Ge10Ir4Y5 is a metallic conductor, and has no band gap.

For GeS0.15Se0.85, Eg = 1.21 eV.

For CoGeTe, Eg = 0.6 eV.

SrNi2Ge2 is metallic, so its band gap is 0 eV.

The band gap of Mn5Ge3 is 0 eV, as it is metallic.

Germanium(IV) selenide (GeSe2)'s band gap is approximately 2.5 eV.